CdAg has no band gap: it is a metal.

Eg(CsCdDySe3) = 2.57 eV.

CdSnSCl2 is a semiconductor. Its band gap is about 2.87 eV.

The accepted value for the band gap of CdGeP2 is approximately 1.8 eV.

The band gap of CdSb is about 0.45 eV.

Cd0.245Hg0.755Te exhibits a band gap of 0.14 eV.